Cd0.908Zn0.092Te (E_g = 1.56 eV) is a semiconductor. Cd0.2945Hg0.7055Te (E_g = 0.22 eV) is a narrow-gap material. AgBiTe₂ is characterized by a band gap of about 0.3 eV. MoTe₂ exhibits a band gap of 1.0 eV.